PbO (tetragonal) has a band gap of around 1.9 eV. Going from Pb₂Pd(SeO₃)₂Cl₂ to RbMoO₃(IO₃), the band gap rises from 1.96 eV to 3.1 eV. Consider ZnSb₂O₆, which has a band gap of 3.38 eV.